For SrTa2O6 (orthorhombic), the band gap is 4.4 eV. The band gap of strontium tantalum oxynitride (2.1 eV) is narrower than that of tantala (4.0 eV). The accepted value for the band gap of LiNb0.55Ta0.45O3 is 3.97 eV. $E_g$(Tl3TaS4) = 2.6 eV. LiNb0.75Ta0.25O3 is characterized by a band gap of about 4.1 eV.